Gap
- Ag5Pb2O6: 0 eV
- AgIn5Te8 (alloy): 0.99 eV
- Ag2SeO3: 3.72 eV
- AgIn5S8: 1.8 eV
- Ag2CO3: 2.5 eV
- AgTe4Au: 0 eV
- YbAgGe: 0 eV
- AgBi2: 0 eV
- AgTlSe2: 0.72 eV
- AgAlSnSe4: 1.85 eV